ZnCdSe2
Band gap: 2.1 eV

Li2CdGeSe4
Band gap: 2.5 eV